As measured, C9H5ClNO2 (P21/c, 305 K) is found to have a unit cell of 10.73 Å³ per atom.

ThP (Fm-3m) was studied experimentally, and its unit cell equals a = 5.827 Å.